| Crystal | Band gap (eV) |
|---|---|
| CsHgYSe₃ | 2.54 |
| mercury thiogallate (HgGa₂S₄) | 2.84 |
| mercuric bromide (HgBr₂) | 3.6 |
| Hg₃Se₂Br₂ | 2.22 |
| Cs₂HgSn₃Se₈ | 1.96 |
| KHg₂ | 0 |
| mercury thioindate (HgIn₂S₄) | 2.0 |
| Hg₃Te₂UCl₆ | 2.6 |
| Cd0.2595Hg0.7405Te | 0.16 |
| SrHgGeSe₄ | 2.42 |